Table 4. Bandgap of some solids
Material	E_g (eV)
Sr(ZnGe)2	0
Zn0.9Ge0.9Ga0.2N2	3.05